Table 8. Band gap of some solids
Material	E_g (eV)
Ag₂BaGeSe₄	1.57
Cu₂BaGeS₄	2.49
Ge0.914Sn0.086	0.59
Li₂EuGeS₄	2.54
Ba₃S(GeOS₃)	3.63
Cu₂EuGeS₄	2.32
LuGe₂	0
Cu₂MnGeS₄	2.21
La₂Rh₃Ge₅	0
Eu₂ZnGe₂S₆O	2.35